Some typical values of the band gap are 0.11 eV for Pb0.83Sn0.17Se, 2.57 eV for CsPbBr₂Cl, 0.3 eV for PbTe0.65Se0.35, 4.4 eV for PbCO₃, 2.3 eV for TlPbI₃, 2.25 eV for PbVO₃Cl, 2.32 eV for ZnGa₆Pb₅S₁₅, 0.16 eV for Pb0.93Sn0.07Te, 2.35 eV for Ga₄Pb₄GeS₁₂ and 0.28 eV for Pb0.91Ge0.09Se.